CuGaTe2 possesses a gap of 1.23 eV. For Cu2WO4, E_g = 1.97 eV.